The band gap is 1.9 eV for Y₂Ti₂O₅S₂, 5.6 eV for Y₂O₃, 0 eV for Yb, 5.0 eV for YbAlO₃, 0 eV for YbPd and 1.3 eV for CeYbS₃.